[measured] LiTi2O4 (Fd-3m, powder): Approximate solubility limit of Li vacancies in delithiated spinel Li1-xTi2O4: the deficiency x above which it separates into two phases, the two-phase region extending to x of about 0.7: value = 0.15 Li vacancies per formula unit